Cd0.2995Hg0.7005Te is a narrow-gap material whose band gap is 0.23 eV.

HgGaInS4 exhibits a band gap of 2.41 eV.

Hg3Zr is a metal (Eg = 0 eV).

The conduction band of HgO lies about 2.2 eV above its valence band.

For In1.2Ga0.8HgSe4, the band gap is approximately 1.79 eV.

The band gap of CaHg is 0 eV, as it is metallic.